| Compound | Eg (eV) |
|---|---|
| Na₂ZnSn₂S₆ | 2.71 |
| KCu₃S₂ | 1.46 |
| Cu2ZnSn0.5Si0.5S4 | 1.7 |
| Pd₁₆S₇ | 0 |
| FeTa₃S₆ | 0 |
| Cu₂HgSnS₄ | 0.9 |
| SiSn₂S₄ | 2.0 |
| HfS1.66Se0.34 | 1.73 |
| dialuminum trisulfide | 4.1 |
| Bi₂OS₂ | 0.99 |